| Material | $E_g$ (eV) |
|---|---|
| Ca₂GeGa₂S₆O | 3.15 |
| Ca₂CdP₂ | 1.98 |
| Ca₃N₂ | 1.55 |
| CaLa₂Ti₃O₁₀ | 3.4 |
| Ca₅Mg₄(VO₄)₆ | 2.59 |
| Ca₂FeOsO₆ | 1.2 |